What is the band gap of TlSbSe₂? It is around 0.82 eV. It takes 3.0 eV to lift an electron across the band gap of Na₆ZnSe₄.